Lu2O2Bi is a metal, with no band gap. How wide is the band gap in AgBiSeO? It's 0.95 eV. Take the band gap of Bi2O3 (α) to be 2.85 eV. Bi2Te3 possesses a band gap of around 0.15 eV. E_g(Cs3Sb0.26Bi1.74Cl9) = 2.95 eV. BiOBr0.375I0.625 (E_g = 1.76 eV) is a semiconductor. LiBiO3 has a band gap of about 1.63 eV. Bi2Mo3O12 is a semiconductor. Its band gap is about 2.88 eV. Take the band gap of DyV2BiO8 to be approximately 2.66 eV. BiRh is a metal, with no band gap.